The bandgap of K2PtI6 is 1.36 eV. $E_g$(CsSnI2Br) = 1.4 eV. The valence and conduction bands of Cs2SnI2Cl2 are separated by around 2.62 eV. RhI3 ($E_g$ = 1.2 eV) is a semiconductor. Another example is Cs2SnI5.28Cl0.72, with a bandgap of 1.38 eV. The conduction band of NaI lies about 5.9 eV above its valence band.